Laboratory data

Researchers measured ZrSiO4 (I41/amd) and found that its elastic constant C44 is 113.6 GPa.
Researchers measured GaN (P63mc, 300 K) and found that its elastic constant C44 is 105 GPa.